Reported measurements

When GaAsO4 (P3121) is measured, the elastic constant C12 is 21.1 GPa.